Take the band gap of Ca2Ge7O16 to be 5.5 eV.

It takes about 4.91 eV to lift an electron across the band gap of calcium aluminum silicon nitride.

Ca3Ti2O7 is known to have a band gap of approximately 3.94 eV.

Another example is monocalcium ferrite (CaFe2O4), with a band gap of 1.9 eV.

Calcium chloride (CaCl2) is an insulator. Its band gap is about 10.5 eV.

Ba2Ca(BO2)6 has a band gap of 6.97 eV.